NdFeO3 is a semiconductor whose band gap is 2.06 eV.

The accepted value for the band gap of ZnBi2O6 is 1.8 eV.

The accepted value for the band gap of LaMg0.6667Ta0.3333O3 is 4.6 eV.

Sr2Sb2O7 exhibits a band gap of about 4.0 eV.

How wide is the band gap in Fe2TiO4? It's around 2.12 eV.

With a band gap of about 2.3 eV, NaFe(WO4)2 is a semiconductor.